| Material | Energy gap (eV) |
|---|---|
| BaLa₄Ti₄O₁₅ | 3.85 |
| SrLaCuS₃ | 1.86 |
| lanthanum monoselenide | 0 |
| LaRh₃ | 0 |
| LaErS₃ | 1.6 |
| lanthanum monosilicide (LaSi) | 0 |